Table 1. Band gap of some solids
Material	Eg (eV)
iridium ditelluride	0
PbBi2Te4	0.2
TeY	0
Sr2Ni0.6Zn0.4TeO6	3.8